Na3VS4's forbidden gap is around 2.1 eV. VH0.5 has no forbidden gap: it is a metal. Lu0.5Er0.5VO4 ($E_g$ = 3.68 eV) is a wide-gap material. LaVO4 ($E_g$ = 3.5 eV) is a wide-gap material. What is the forbidden gap of VRe3? It has none, as it is a metal. OV3Zr3 is a metallic conductor, and has no forbidden gap.